Measured properties

SrCoO3 (Pm-3m, at 1.5 K, by neutron diffraction, on a powder) by measurement -> magnetic order ferromagnetic
CeGeAu (P63mc, at low temperature) by measurement -> magnetic order ferromagnetic